Lu2CoGa8
Bandgap: 0 eV

Ba3Lu4O9
Bandgap: 5.64 eV

Al2Lu
Bandgap: 0 eV

MgNi3C
Bandgap: 0 eV